Values from experiment

- BaCoF4 (Cmc21, along c, by ferroelectric switching, on a single crystal): electric polarisation (experimental) 8 μC/cm²